C (diamond) is an insulator. Its energy gap is approximately 5.47 eV. C8Cs is a metallic conductor, and has no energy gap. The conduction band of C22H14 (P-1) lies 1.78 eV above its valence band. For C2ReW, the energy gap is zero. The energy gap in C8H22N2OBi2I8 amounts to 1.91 eV. It takes 2.46 eV to lift an electron across the energy gap of C18H14N2O2S2. Nb2AsC has an energy gap of 0 eV. It is a metal. AgCNO has an energy gap of around 4.0 eV. The energy gap of C7H8N2O2 (2.49 eV) is narrower than that of C8H6Cl2N2 (3.8 eV).